URu₂Al₁₀
Band-gap energy: 0 eV

GdAlO₃
Band-gap energy: 7.08 eV

LiAl
Band-gap energy: 0 eV

AgAlSe₂
Band-gap energy: 2.55 eV

Ti₃Al
Band-gap energy: 0 eV

Al0.4Ga0.6Sb
Band-gap energy: 1.16 eV